It takes 2.96 eV to lift an electron across the bandgap of Sr3Ge2O4Se3. It takes 6.0 eV to lift an electron across the bandgap of Y3Sc2Al3O12. LaGdCuO4 is characterized by a bandgap of approximately 1.8 eV. The conduction band of Cu0.11Li0.89GaO2 lies approximately 3.0 eV above its valence band. The bandgap of DyV2BiO8 (2.66 eV) is narrower than that of Bi2Mo3O12 (2.88 eV). It takes 5.0 eV to lift an electron across the bandgap of Sr(SbO3)2. Sm2Ti2O7 is a wide-gap material whose bandgap is approximately 3.5 eV. V2PO5 is a narrow-gap material whose bandgap is about 0.48 eV. How wide is the bandgap in AgNb0.35Ta0.65O3? It's 3.0 eV.